The band gap of GaNb₄S₈ (0.13 eV) is narrower than that of InGaS₃ (2.73 eV). GaTe0.6Se0.4 has a 1.78 eV band gap. The accepted value for the band gap of CuGa0.75In0.25Se2 is 1.46 eV. V₃Ga is a metallic conductor, and has no band gap. Y₄GaSbS₉ has a band gap of about 2.06 eV.